Table 5. Band gap of some solids
Material	E_g (eV)
Cu₆PS₅Br	2.2
Cu₂ZnGeSe₄	1.63
CuCrO₂	3.2
Cu₅Zn₈	0
CuPb₁₃Sb₇S₂₄	1.44
InCuSnS₄	1.52
CuSe₂Cl	1.45
UAuCu₄	0
Cu1.96Zn0.99Ge0.28Si0.74Se4	1.86
Cu₂MnGeS₄	2.21